{"formula": "V2O3 (R-3c, 298 K)", "source": "measured", "formation enthalpy [kJ/mol]": -1220}
{"formula": "Ag2SO3 (P21/c)", "source": "measured", "formation enthalpy [kJ/mol]": -491}
{"formula": "RbICl2 (Pnma, powder)", "source": "measured", "formation enthalpy [kJ/mol]": -491}
{"formula": "GdFe3 (R-3m, 298 K)", "source": "measured", "formation enthalpy [kJ/mol]": -37}